| Crystal | E_g (eV) |
|---|---|
| Cs2SnI2Cl2 | 2.62 |
| Rb2SnBr5.5I0.5 | 2.29 |
| CsNiI3 | 1.47 |
| Ge38Sb8I8 | 1.16 |
| Cs2PtI6 | 1.3 |
| ZnI2 | 4.75 |